LiNb0.55Ta0.45O3's band gap is about 3.97 eV.

The band gap in Li0.031Ni0.969O amounts to 3.84 eV.